Some typical values of the band gap are 0 eV for FeGe2 and 4.13 eV for Li4GeS4.